Another example is Bi4Cl3IO4, with a band gap of about 2.24 eV. CaPd2Bi2 is a metallic conductor, and has no band gap.